Another example is rubidium tetrachloroaurate(III), with a band gap of around 2.37 eV.

$E_g$(As0.72P0.28) = 0.17 eV.

RbEuAsS₃'s band gap is 2.0 eV.

Take the band gap of K₃Ta₂AsS₁₁ to be about 2.21 eV.

In3As1.989P1.011 has a band gap of around 0.7 eV.

The band gap of arsenic (As) (0.3 eV) is narrower than that of germanium diarsenide (1.06 eV).

LaRu₂As₂ is a metal ($E_g$ = 0 eV).

Another example is InAs0.76P0.24, with a band gap of about 0.61 eV.

Ga0.878In0.122As0.113Sb0.887 ($E_g$ = 0.58 eV) is a semiconductor.